With a bandgap of 8.7 eV, sodium chloride (NaCl) is an insulator.

CsSnCl2.7Br0.3 is a semiconductor whose bandgap is 2.71 eV.

Bi₂YO₄Cl and Hg₄BiSe₂Cl₅ have bandgaps of 2.5 and 2.53 eV, respectively.

It takes about 4.48 eV to lift an electron across the bandgap of BaZn(TeO₃)Cl₂.

CeMgZn₂ is a metallic conductor, and has no bandgap.

CePtIn has no bandgap: it is a metal.

CeGa₂ has a bandgap of 0 eV. It is a metal.

CePt₂Si₂ is a metal, with no bandgap.

The bandgap of CePt₃B is 0 eV, as it is metallic.